Consider SnS0.83Se1.17, which has a band gap of 1.53 eV. The valence and conduction bands of BaHf0.331Zr0.669S3 are separated by 1.88 eV. The band gap in BaHf0.176Zr0.824S3 amounts to approximately 1.88 eV. The accepted value for the band gap of AgCdAsS3 is 2.2 eV. Take the band gap of Cu6PS5Br to be 2.2 eV. Zn3(PS4)2 has a wider band gap (3.3 eV) than Cu2MnSnS4 (1.59 eV). Ta2NiS5 is known to have a band gap of about 0.27 eV. NiSbS is metallic, so its band gap is 0 eV. For Ag6PS5Cl, E_g = 2.01 eV.